Table 6. Bandgap of some solids
Material	$E_g$ (eV)
TlSn2I5	2.14
Na4SnSe4	2.17
Cs2SnI0.43Cl5.57	3.32
CsSnCl2.7Br0.3	2.71